Table 9. Band-gap energy of some solids
Material	Eg (eV)
Nb3Se12I	0.2
Ga0.917In0.083As0.079Sb0.921	0.62